CdF2
Band gap: 8.0 eV

CeFe4P12
Band gap: 0.13 eV

FePSe3
Band gap: 1.3 eV

CsFe2As2
Band gap: 0 eV

Ba3FeS4Cl
Band gap: 1.65 eV

Fe2B2O5
Band gap: 3.6 eV

KCa2Fe4As4F2
Band gap: 0 eV

KFe2As2
Band gap: 0 eV

CuFeS2
Band gap: 0.53 eV

Fe10Ti10O35
Band gap: 2.5 eV